{"formula": "NdGaO3 (Pnma, 295 K)", "source": "measured", "thermal conductivity [W/(m K)]": 6.8}
{"formula": "BeAl1.982Cr0.018O4 (Pnma, 300 K)", "source": "measured", "thermal conductivity [W/(m K)]": 29}
{"formula": "Sn0.94Mg0.09Te (Fm-3m, 96% dense, subtracted, 295 K)", "source": "measured", "thermal conductivity [W/(m K)]": 2.7}
{"formula": "MgSiN2Yb0.02O0.03 (Pna21, 98% dense, 295 K)", "source": "measured", "thermal conductivity [W/(m K)]": 22.7}
{"formula": "Pb0.9Sn0.1Te0.5Se0.5 (Fm-3m, subtracted, 295 K)", "source": "measured", "thermal conductivity [W/(m K)]": 0.75}
{"formula": "Pb0.7Sn0.3Te (Fm-3m, subtracted, 295 K)", "source": "measured", "thermal conductivity [W/(m K)]": 0.67}
{"formula": "TaN (P-6m2, along a, the total, of which electrons carry little, at room temperature, by time-domain thermoreflectance, on a single crystal)", "source": "measured", "thermal conductivity [W/(m K)]": 1105}
{"formula": "Bi2S3 (Pnma, polycrystal, 295 K)", "source": "measured", "thermal conductivity [W/(m K)]": 0.87}
{"formula": "Lu2Si2O7 (C2/m, 295 K)", "source": "measured", "thermal conductivity [W/(m K)]": 4.4}
{"formula": "Pb1.02Se0.92S0.08 (Fm-3m, subtracted, 295 K)", "source": "measured", "thermal conductivity [W/(m K)]": 1.18}
{"formula": "Nb0.8CoSb (F-43m, subtracted, 295 K)", "source": "measured", "thermal conductivity [W/(m K)]": 4.2}
{"formula": "RuGe0.2Sb2Te0.8 (Im-3, subtracted, 295 K)", "source": "measured", "thermal conductivity [W/(m K)]": 1.4}